It takes 2.54 eV to lift an electron across the gap of Li2EuGeS4. EuCu5 is a metallic conductor, and has no gap. Take the gap of ZnEuGeS4 to be about 2.26 eV. Take the gap of Eu(CdSb)2 to be about 0.52 eV.